The band gap is 1.36 eV for CsTe₂O₆, 8.3 eV for Ca₂P₂O₇, 4.37 eV for LiIO₃, 0.06 eV for La₃Ir₃O₁₁, 0 eV for TlMo₆O₁₇ and 1.5 eV for BaFe₂(PO₄)₂.